AlAu4 has no bandgap: it is a metal.

For Ta3Au, the bandgap is zero.

The bandgap of Au2Al is 0 eV, as it is metallic.

Ag3AuTe2 (E_g = 0.58 eV) is a semiconductor.